| Compound | Energy gap (eV) |
|---|---|
| La5Ge3 | 0 |
| LaSn3 | 0 |
| CaLa2S4 | 2.7 |
| La5Ti2AgS5O7 | 2.2 |
| LaS1.86Se0.14 | 2.5 |
| LaSi5 | 0 |